Laboratory data

compound, source, unit cell
"NaErSe2 (R-3m, powder, 300 K)", experimental, c = 20.798 Å
"Ca7MgSi4O16 (Pnnm, 296 K)", experimental, "a = 6.731 Å, b = 18.343 Å, c = 10.884 Å, 12.00 Å³ per atom"
"LaSI (Pbca, powder, 293 K)", experimental, a = 7.083 Å
"Zn2NBr (Pna21, 293 K)", experimental, "a = 6.222 Å, b = 7.65 Å, c = 6.094 Å"
"AsH8CN3O4 (P21/c, 295 K)", experimental, 9.58 Å³ per atom
Sm2TiMnO6 (P21/c), experimental, 12.14 Å³ per atom
K3PuP2S8 (P21/c), experimental, 26.30 Å³ per atom
MnPRh (P-62m), experimental, "a = 6.223 Å, c = 3.585 Å"